The accepted value for the bandgap of TlGaS2 is 2.45 eV. ThTl3 is a metal, with no bandgap. E_g(Tl4GeS4) = 2.1 eV. The bandgap in Tl4PbTe3 amounts to 0.19 eV. Tl2GeSe3's bandgap is approximately 1.7 eV. The valence and conduction bands of Tl2SnSe3 are separated by approximately 1.3 eV.